With a band gap of about 2.0 eV, SnIn4S8 is a semiconductor. KSnAsS5 is a semiconductor with a band gap of 2.11 eV. CsGaSnS4 possesses a band gap of about 3.02 eV. With a band gap of 2.2 eV, Cu2ZnSn0.1Ge0.9S4 is a semiconductor. SnWO4 (α) is a semiconductor. Its band gap is 1.7 eV. Sn3Th has a band gap of 0 eV. It is a metal. The band gap of Nb5GaSn2 is 0 eV, as it is metallic. PbSnS3's band gap is about 1.05 eV. SnS1.88Se0.12 exhibits a band gap of approximately 2.01 eV. SnS1.25Se0.75 is known to have a band gap of 1.71 eV.